The gap is 0 eV for Zr4Al3, 0.9 eV for KZrCuSe3, 0 eV for Zr5Pt3, 0 eV for zirconium, 1.07 eV for SnZrSe3, 1.88 eV for BaHf0.176Zr0.824S3, 0 eV for zirconium monoboride, 0 eV for ZrNi2Ga, 1.88 eV for Ba4Hf1.056Zr2.944S12 and 0 eV for Ge2Zr.